Reported measurements

composition, source, net moment [μB per formula unit]
"CeRuPO (P4/nmm, the saturation moment along c, smaller than in the basal plane, at 2 K, by magnetisation measurements, on a single crystal)", experimental, 0.43
"O7V2Yb2 (Fd-3m, give or take 0.1, at 4.2 K, by bulk magnetic measurements)", experimental, 5.3